| Compound | $E_g$ (eV) |
|---|---|
| CuGa0.75In0.25Se2 | 1.46 |
| CaAuIn2 | 0 |